MgZn₃Te₄ is a semiconductor. Its band gap is 2.4 eV.

Magnesium diboride (MgB₂) has a band gap of 0 eV. It is a metal.